What is the band gap of Cr2B? It has none, as it is a metal.

NdCrO3 is a wide-gap material. Its band gap is approximately 3.1 eV.

The accepted value for the band gap of BaCrO4 is approximately 2.63 eV.

CrSb2 has a 0.16 eV band gap.

HoCrO3 (E_g = 3.29 eV) is a wide-gap material.

With a band gap of 3.2 eV, CuCrO2 is a wide-gap material.